Some typical values of the band gap are 7.7 eV for Al4SiO8 and 0.08 eV for cadmium osmate.